| Crystal | Bandgap (eV) |
|---|---|
| ZrGeTe4 | 0.5 |
| Cu0.88Ga0.815Ge0.17S2 | 2.15 |
| Pb2GeS4 | 2.29 |
| BaGa2GeSe6 | 2.22 |
| HfGe | 0 |
| GeS2 | 3.4 |